For Lu2NiMnO6, the gap is 1.56 eV.

Take the gap of Zn0.51Mn0.49Ga2Se4 to be approximately 2.38 eV.

NaSn0.5Mn0.5S2 possesses a gap of 0.7 eV.

MnO2 (β) (E_g = 0.26 eV) is a narrow-gap material.

For Mn5Si3, the gap is zero.

Mn4Si7 is a semiconductor with a gap of 0.6 eV.